Gadolinium stannate (Gd2Sn2O7) is characterized by a band gap of approximately 4.9 eV. Gd2FeSbO7 is known to have a band gap of 2.15 eV.